For rubidium hexaiodotellurate, the band gap is 1.43 eV.

The conduction band of SiSbTe₃ lies 0.6 eV above its valence band.

Another example is Cd0.9766Zn0.0234Te, with a band gap of 1.51 eV.

For copper(I) telluride, the band gap is 1.04 eV.

It takes 1.1 eV to lift an electron across the band gap of gallium(III) telluride.

What is the band gap of niobium(IV) telluride (NbTe₂)? It has none, as it is a metal.

The band gap of magnesium telluride (MgTe) is around 3.5 eV.

What is the band gap of Tl₂SnTe₅? It is about 0.25 eV.

PbFe₂Te₄ is a semiconductor. Its band gap is 0.55 eV.

For cesium hexabromotellurate(IV) (Cs₂TeBr₆), Eg = 2.2 eV.